Mo6S8 is a metal (Eg = 0 eV).

The conduction band of Y2Mo4O15 lies about 3.5 eV above its valence band.